| Compound | Eg (eV) |
|---|---|
| RbCl | 8.29 |
| RbNdTa2O7 | 4.54 |
| Rb2PtI6 | 1.33 |
| CaRbFe4As4 | 0 |